Take the band gap of CsSnCl2.7Br0.3 to be 2.71 eV. Sb4Br2O5 is known to have a band gap of 3.4 eV. InSb2Se4Br ($E_g$ = 1.35 eV) is a semiconductor. Consider magnesium bromide, which has a band gap of around 8.2 eV. Rubidium germanium tribromide (RbGeBr3) has a 2.74 eV band gap. The accepted value for the band gap of rubidium hexabromotellurate(IV) (Rb2TeBr6) is approximately 2.19 eV. Cs3Bi2Br4.44I4.56 possesses a band gap of approximately 2.13 eV. Hg3Te2Br2 is a semiconductor. Its band gap is 2.7 eV. The valence and conduction bands of Cs2SnCl4.86Br1.14 are separated by about 4.03 eV. For lead bismuth oxybromide (PbBiO2Br), the band gap is 2.47 eV.